Measured properties

| composition | value [kOe], measured |
|---|---|
| Fe3C (Pnma, powder, 295 K): Most probable 57Fe hyperfine magnetic field (magnitude, approximate) at room temperature in cementite with 40% of its C replaced by B (nominal Fe3C0.6B0.4), up from 205-207 kOe without boron | 230 |
| NbAlCo2 (Fm-3m, 77 K): Magnetic hyperfine field at 77 K on the nucleus of a dilute Ta atom (181Ta probe, trace amount) on the Nb site of ferromagnetic Co2NbAl; negative means antiparallel to the magnetisation; uncertainty 4 kOe | -138 |